formula, source, value [1e-6 1/K]
"Ti (P6/mmm, 300 K): Volumetric thermal expansion coefficient of omega-Ti at 300 K under a pressure of 8.1 GPa (approximate; the value itself, not a change). It is lower than the 25.09e-6 1/K measured at 300 K on omega-Ti recovered to ambient pressure", lab-measured, 14.8
"HgS (F-43m, along c, 293 to 473 K): Linear thermal expansion coefficient of HgS in the cinnabar (P3121) structure, parallel to the c axis, between 20 and 200 degC (the cinnabar phase's own value, not a difference from zinc blende)", lab-measured, 18.8
"TiO2 (I41/amd, powder, in the basal plane, 298.15 K): Linear thermal expansion coefficient along the a axis at 298.15 K after the change from anatase to rutile: rutile's own value, against 4.46943e-6 1/K for anatase in the same study (positive is expansion on heating)", lab-measured, 6.9995
"ZnSe (P63mc, polycrystal, 298 K): Linear thermal expansion coefficient at 25 °C of ZnSe in the cubic zinc-blende structure (that phase's own value, not a difference from wurtzite; positive means expansion on heating)", lab-measured, 7.79
"ZnSe (P63mc, film, 295 K): Linear thermal expansion coefficient at room temperature of ZnSe in the cubic zinc-blende structure, from the strain-free lattice constant of an epilayer (that phase's own value, not a difference from wurtzite; positive means expansion on heating)", lab-measured, 7.8
"SiO2 (P41212, along c, 293 K): Linear thermal expansion coefficient along c at 20 °C of SiO2 in the α-quartz structure (P3221) instead of cristobalite (P41212). This is quartz's own coefficient, not a difference; positive = expands on heating", lab-measured, 7.43
"Mn3GaN (Pm-3m): Thermal expansion coefficient within the negative-thermal-expansion window of undoped Mn3GaN (x = 0, the reference of the series Mn3Ga1-xFexN); negative means contraction on heating", lab-measured, -232.57